The accepted value for the band gap of FePS is 0.25 eV.

TaFeSb is a semiconductor. Its band gap is 0.53 eV.

For Al₂(FeSi)₃, $E_g$ = 0.18 eV.

K₂Fe₄O₇ is a semiconductor. Its band gap is about 1.44 eV.

Ca₂FeClO₃ exhibits a band gap of 2.19 eV.

Another example is samarium ferrite, with a band gap of around 2.06 eV.